Table 1. Band-gap energy of some solids
Material	Eg (eV)
C20H6F12N2S2	2.91
lanthanum(III) hydride (LaH3)	1.87
C18H42Bi2I9N3	2.02
Ba1.812H2.618Br	3.1